Gap
- Cu2BaSnSe4: 1.72 eV
- Ba3Zr2S7: 1.28 eV
- BaIrO3: 0.15 eV
- K2BaSnS4: 3.09 eV
- Ba2V2O7: 3.09 eV
- BaZn(SeO3)2: 3.8 eV